What is the bandgap of vanadium trialuminide? It has none, as it is a metal.

Zinc metavanadate (ZnV₂O₆) possesses a bandgap of approximately 2.09 eV.

GaV has a bandgap of 0 eV. It is a metal.

V₃Pb is a metal, with no bandgap.